Some typical values of the band gap are 2.1 eV for As₂Se₃, 0 eV for Pd₂Se, 0.9 eV for BaBiSe₃, 1.21 eV for GeS0.15Se0.85, 2.64 eV for BaGa₄Se₇ and 2.15 eV for BaPd(SeO₃)₂.